Consider Al0.2Ga1.8O3, which has a forbidden gap of around 4.79 eV. C₂₄H₂₆N₂O₂S₂ is known to have a forbidden gap of 2.74 eV. Pb₂NbO₂(SeO₃)₂Cl is a wide-gap material whose forbidden gap is 3.67 eV. What is the forbidden gap of K₂V₃O₈? It is 0.5 eV. Another example is YVO₄, with a forbidden gap of about 3.7 eV. For Pb₂BO₃Br, the forbidden gap is 3.33 eV.